How wide is the bandgap in RbCdCO3F? It's 5.35 eV. Take the bandgap of RbSnAsS5 to be approximately 2.07 eV.